BaCr2As2
Band gap: 0 eV

barium metatantalate (BaTa2O6)
Band gap: 4.1 eV